Laboratory data

[measured] BN (P63mc, polycrystal, 295 K): Longitudinal-wave elastic modulus of polycrystalline zinc blende BN at room temperature (945 ± 3 GPa), against 930 ± 18 GPa for wurtzite BN measured the same way; going from wurtzite to zinc blende leaves it unchanged within the error: value = 945 GPa
[measured] Li (Im-3m, 298 K): Approximate pressure at which bcc Li transforms to fcc on compression at 298 K: value = 7.5 GPa
[measured] Mn3Sn (P63/mmc, polycrystal, 100 K): Hydrostatic pressure at which the weak spontaneous magnetization of the triangular antiferromagnet Mn3.05Sn0.95 has practically vanished at 100 K (nearly linear M(H) loop) as helical order sets in; it is still present at 0.6 GPa: value = 1.2 GPa
[measured] Ga2O3 (C2/m): Zero-pressure bulk modulus of bulk β-Ga2O3 from an equation-of-state fit to its volume under pressure, with the pressure derivative B0' fixed at 4: value = 184 GPa
[measured] SnO2 (P42/mnm): Pressure at which rutile-type SnO2 turns into the orthorhombic CaCl2-type phase on compression (second-order transition), from X-ray diffraction: value = 11.8 GPa
[measured] ZnSe (F-43m, 295 K): Hydrostatic pressure at which zinc-blende ZnSe undergoes its phase transition on compression at room temperature (uncertainty ±0.2 GPa): value = 13.5 GPa
[measured] Bi2Se3 (R-3m, powder): Zero-pressure bulk modulus B0 = -V dP/dV describing the shrinkage of the rhombohedral cell under hydrostatic pressure up to about 8 GPa, from a third-order Birch-Murnaghan fit with B0' = 5.1, room temperature: value = 32.9 GPa
[measured] CaKFe4As4 (P4/mmm, tetragonal 1144 type): tetragonal to half-collapsed tetragonal transition: value = 4 GPa
[measured] ZnCu (Pm-3m, powder): Pressure at which beta-brass (CuZn) begins to transform to a new phase on compression, marked by extra X-ray diffraction peaks: value = 37 GPa
[measured] Cu(AsO2)2 (P42/mbc): Hydrostatic pressure (compression, not biaxial strain) at which CuAs2O4 transforms from P4_2/mbc to the lower-symmetry tetragonal P-42_1c structure, with more twisted CuO2 ribbon chains and a large drop in the ferromagnetic Curie temperature: value = 9.2 GPa
[measured] AlCuSe2 (I-42d, powder): Approximate pressure at which chalcopyrite (I-42d) CuAlSe2 transforms on compression to the NaCl-type (rock-salt) structure: value = 12.5 GPa
[measured] BaTiO3 (R3m): Critical hydrostatic pressure at which the rhombohedral-orthorhombic transition temperature reaches 0 K, above which the rhombohedral ferroelectric phase no longer exists (linear extrapolation of measured Tc squared against pressure): value = 5.4 GPa
[measured] NdVO4 (I41/amd, zircon): zircon to monazite: value = 6 GPa
[measured] Fe2O3 (R-3c, corundum type, 300 K): hematite to distorted perovskite zeta phase, cold compression: value = 54 GPa
[measured] PbF2 (Fm-3m, powder): Isothermal bulk modulus of PbF2 in the cotunnite (Pnma) structure instead of fluorite, with fitted K' = 7.9 (the Pnma phase's own value, not a difference): value = 47 GPa
[measured] ZnCO3 (R-3c, powder): Zero-pressure isothermal bulk modulus, -V dP/dV, from a Birch-Murnaghan fit (pressure derivative fixed) to the room-temperature cell volume on compression up to 50 GPa, with no phase transition in that range: value = 126.8 GPa
[measured] SiO2 (P3221): Elastic constant C33 of SiO2 in the alpha-cristobalite (P41212) structure instead of quartz (P3221), at room temperature; the value itself, not a difference: value = 42.4 GPa
[measured] CrSBr (Pmmn, powder): Zero-pressure bulk modulus B0 from a third-order Birch-Murnaghan fit of unit-cell volume against hydrostatic pressure up to 3.5 GPa at room temperature (fitted with V0 = 132.785 A^3 and B0' = 12.626); all three axes shrink, c the most: value = 17.147 GPa
[measured] BaO2 (I4/mmm, powder, 295 K): Onset pressure, on compression at room temperature, of the reversible first-order transition of BaO2 from tetragonal I4/mmm to orthorhombic Cmmm (the two phases coexist up to 45 GPa): value = 33.6 GPa
[measured] BeS (F-43m, powder, 295 K): Pressure at which zinc-blende BeS begins to reappear from the NiAs type on unloading at room temperature (a lower bound on the equilibrium transition pressure): value = 43 GPa
[measured] AlF3 (R-3c, powder, 295 K): Zero-pressure bulk modulus K0 from the fall in volume under pressure up to about 12 GPa (error-weighted first-order finite-strain F-f fit, the authors' preferred model, with K' = 0.73; uncertainty 3.4 GPa): value = 53.055 GPa
[measured] FeB4 (Pnnm): Zero-pressure bulk modulus K0 = -V dP/dV (positive: the cell shrinks under pressure), from a third-order Birch-Murnaghan fit of unit-cell volume against pressure up to about 40 GPa at room temperature, with K' = 3.5(3) and V0 = 72.79(4) cubic angstrom per cell; uncertainty 5 GPa: value = 252 GPa
[measured] YS (Fm-3m, powder): Pressure up to which YS was seen to keep the rock-salt (B1) structure on compression; this is the highest pressure studied, so it is a lower bound on any transition pressure and not a transition: value = 23 GPa
[measured] Ba (Im-3m, powder, 295 K): Pressure at room temperature above which bcc barium (phase I) is replaced by the hcp phase II: value = 5.5 GPa
[measured] MgSO4 (Cmcm, powder, 295 K): Zero-pressure incompressibility of the b axis (Cmcm, b = 7.88 A) under hydrostatic pressure, in the volume-like convention Kb = -(b/3) dP/db (positive: the axis shortens), from a Birch-Murnaghan fit to three points between 0 and 6.36 GPa at room temperature: value = 61.68 GPa
[measured] As (Cmce): Pressure at which orthorhombic black arsenic begins to transform to rhombohedral gray arsenic on compression; the two coexist up to 5.37 GPa, above which the change is complete and is not reversed on release: value = 3.48 GPa
[measured] MgMn2O4 (I41/amd, powder, tetragonal spinel): tetragonal spinel to orthorhombic CaMn2O4-type, inversion 0.2; last pressure indexed as tetragonal: value = 15.6 GPa
[measured] LuFe4Ge2 (Pnnm, AFM1 to AFM2, 0 K): suppression of AFM1 phase to zero temperature: value = 1.8 GPa
[measured] LaAs (Fm-3m, powder): Pressure at which rock-salt LaAs transforms on compression to the tetragonal, distorted CsCl-type (P4/mmm) phase; approximate onset, positive is compression: value = 20 GPa
[measured] Cd2Re2O7 (Fd-3m, powder, monoclinic Cc (phase IV/VII) to monoclinic C2/m (phase VIII)): pressure at which the inversion-symmetry-breaking transition vanishes (noncentrosymmetric to centrosymmetric): value = 4.3 GPa
[measured] NbP (I41md): Increase in the fitted bulk modulus of NbP on compression through the isostructural transition near 9 GPa, from 207 GPa below it to 243 GPa above it (Birch-Murnaghan fits with B' fixed at 5): value = 36 GPa
[measured] Li2IrO3 (C2/m, alpha, layered honeycomb): dimerization transition: value = 3.8 GPa